Going from barium manganese arsenide (BaMn2As2) to CsBa2SnS4Cl, the band gap rises from 0.86 eV to 2.6 eV.

BaHf0.54Zr0.46S3 is a semiconductor. Its band gap is about 1.94 eV.

The band gap of Ba0.999Eu0.001ClI is approximately 6.26 eV.

With a band gap of about 2.4 eV, BaSnS2 is a semiconductor.

For CsBaAsS4, E_g = 2.91 eV.